cesium sodium indium chloride
Band gap: 4.9 eV

potassium chloride
Band gap: 8.5 eV

CsAgCl₂
Band gap: 4.17 eV

RbPb₂Cl₂Br₃
Band gap: 3.62 eV

caesium magnesium chloride
Band gap: 8.5 eV

lead dichloride (PbCl₂)
Band gap: 4.88 eV